Gd₂TiZnO₆ is a wide-gap material. Its bandgap is about 3.8 eV.

Ca₄Bi₆O₁₃ possesses a bandgap of approximately 2.82 eV.

NaYbO₂ has a 4.5 eV bandgap.

For Ba1.9Eu0.1MgSi2O7, the bandgap is 6.89 eV.

The conduction band of BIT (Bi₄Ti₃O₁₂) lies about 3.1 eV above its valence band.

Sr₃Fe₂Cl₂O₅ is known to have a bandgap of 2.2 eV.